Values from experiment

compound & method & unit cell \\
\hline
BaCoO2 (P3121) & experiment & a = 5.85 Å, c = 6.73 Å, 16.62 Å³ per atom \\
HgH4C4Br2N2 (C2/m, 100 K) & experiment & 14.24 Å³ per atom \\